Values from experiment

formula, source, value [cm-1/GPa]
"MgGeO3 (R-3, powder): Shift of the Eg Ge-O stretching Raman mode (615 cm-1 at ambient pressure) per GPa of quasi-hydrostatic pressure (not uniaxial stress) at room temperature; positive means the frequency rises on compression", measured, 3.37
"ZnGa2Se4 (I-4, defect chalcopyrite, 300 K): B3(TO), linear coefficient at zero pressure", measured, 2.77
"LiNbO3 (R3c, ferroelectric): A1(LO4), uniaxial compression along x, Z(YY)Z geometry; positive = hardening under compression", measured, 2.32
"ScVO4 (I41/amd, powder): Pressure coefficient dω/dP of the ν1(A1g) symmetric V-O stretching Raman mode (914.2 cm-1 at ambient pressure) of zircon-type ScVO4, hydrostatic compression to about 8 GPa; positive means the frequency rises with pressure", measured, 5.61
"In2O3 (Ia-3, powder, cubic bixbyite, 300 K): Ag mode at 495 cm-1, linear term at zero pressure", measured, 3.7
"TlInTe2 (I4/mcm, powder): Linear pressure coefficient dω/dP of the Ag (A1g) Raman mode at 127.5 cm-1, fitted from 0 to 4 GPa hydrostatic pressure; positive means the frequency rises on compression", measured, 1.51
"PbWO4 (I41/a, scheelite, 300 K): T(Bg) at 58 cm-1", measured, -1.1
"GdMnO3 (Pnma, powder, orthorhombic perovskite, 300 K): Ag mode at 373 cm-1, 0-20 GPa", measured, 2.47
"Co(HO)2 (P-3m1, powder): Pressure slope of the Raman frequency of the A1g symmetric O-H stretching mode of beta-Co(OH)2, from a linear fit to spectra measured up to about 10 GPa (compression in a diamond anvil cell with no pressure medium, not biaxial strain); negative means the mode softens under compression; stated uncertainty 2.44 cm-1/GPa", measured, -5.99
"InN (P63mc, film, 295 K): Linear hydrostatic pressure coefficient of the E1(TO) phonon frequency (476 cm-1 at zero pressure) of wurtzite InN (positive: stiffens under compression)", measured, 5.3
"MgTiO3 (R-3, powder): Pressure slope of the highest Raman mode, Ag at 714 cm-1 (Ti-O stretch); the frequency rises on compression, linear fit to 31 GPa at room temperature", measured, 3.429
"C (P63/mmc, graphite): G mode shift rate under hydrostatic pressure", measured, 4.6
"GdCrO3 (Pnma, powder, orthorhombic perovskite, 300 K): Ag(7) R-O vibration mode", measured, 0.62
"CdAl2S4 (I-4, 295 K): Linear pressure coefficient dω/dP at zero pressure (quadratic fit) of the E(LO) Raman mode at 263.6 cm-1; positive means it stiffens under hydrostatic compression", measured, 4.83
"GeO2 (P3221, powder): Pressure slope of the frequency of the 261 cm-1 A1 Raman mode of quartz-type GeO2 (positive = stiffens under compression)", measured, 6.2
"InN (P63mc, film, 295 K): Slope of the E1(TO) zone-centre phonon frequency (476 cm-1 at zero pressure) with hydrostatic pressure (positive: stiffens on compression)", measured, 5.3
"InN (P63mc, film, wurtzite, 300 K): E1(TO), zone centre, linear coefficient", measured, 5.3
"SiO2 (C2/c): Rise in wavenumber of coesite's strongest Raman mode (Ag, 519 cm-1, Si-O-Si symmetric stretch) per GPa of quasi-hydrostatic pressure, not biaxial strain; positive means the mode stiffens on compression (uncertainty 0.4)", measured, 3
"MgTiO3 (R-3, powder): Pressure slope of the Ag Raman mode at 487 cm-1 (O-Ti-O bend); the frequency rises on compression, linear fit to 31 GPa at room temperature", measured, 4.143
"C (P63/mmc, monolayer, monolayer graphene): G mode (E2g in-plane), linear slope of first four pressure points", measured, 5.4
"LiCrO2 (R-3m, 295 K): Initial shift of the Raman-active Eg phonon (455.9 cm-1 at zero pressure) per GPa of hydrostatic compression, not uniaxial stress; linear term of a quadratic fit at room temperature, positive means the mode stiffens under pressure", measured, 3.5
"C10H8 (P21/c, 295 K): Pressure coefficient dν/dP of the intramolecular Raman mode at 465.3 cm-1 (ambient); positive = stiffens under hydrostatic pressure", measured, 2.4
"MgF2 (P42/mnm, 300 K): Pressure coefficient dν/dP of the A1g Raman mode (405.6 cm-1 at 1 bar) of rutile-type MgF2 at 300 K; positive means the frequency rises under hydrostatic pressure", measured, 6.8
"Sb (R-3m, A7 (Sb-I), 300 K): A1g, linear coefficient at zero pressure", measured, -1.8
"MgTiO3 (R-3, powder, 295 K): Pressure slope of the Raman mode at 352 cm-1 (bend, assigned Ag by the authors), linear fit from 0 to 12 GPa; positive means the frequency rises on compression", measured, 2.863
"CdAl2S4 (I-4, 295 K): Linear pressure coefficient dω/dP at zero pressure (quadratic fit) of the E Raman mode at 421.9 cm-1 (TO and LO unresolved); positive means it stiffens under hydrostatic compression", measured, 6.78
"La2(WO4)3 (C2/c, powder, alpha, modulated scheelite-type, 300 K): isolated mode at 541 cm-1, Ag and/or Bg", measured, -1
"GaN (P63mc, film, 77 K): Rise of the E2(high) phonon frequency per GPa of compressive biaxial stress in the (0001) plane, fitted over 0.12 to 0.81 GPa at 77 K (tension would lower it); uncertainty 0.3 cm-1/GPa", measured, 2.9
"TbCrO3 (Pnma, polycrystal): pressure coefficient of the Ag(1) Cr-O antistretching Raman mode", measured, 5.3
"MgTiO3 (R-3, powder, 295 K): Pressure slope of the highest Raman mode, Ag at 714 cm-1 (Ti-O stretch), linear fit from 0 to 12 GPa; positive means the frequency rises on compression", measured, 3.58
"GaN (P63mc, film): Size of the shift of the E2(high) Raman mode per GPa of biaxial stress in the (0001) plane (compression raises the frequency, tension lowers it); uncertainty 0.3 cm-1/GPa", measured, 4.2
"InN (P63mc, film, 295 K): Linear hydrostatic pressure coefficient of the A1(TO) phonon frequency (449 cm-1 at zero pressure) of wurtzite InN (positive: stiffens under compression)", measured, 5.3